With a gap of 4.24 eV, ScV0.1P0.9O4 is a wide-gap material.

For AgNb0.35Ta0.65O3, the gap is 3.0 eV.

Consider cobalt(II) chromite (CoCr₂O₄), which has a gap of around 2.5 eV.

Consider Zn₄B₆O₁₃, which has a gap of around 5.8 eV.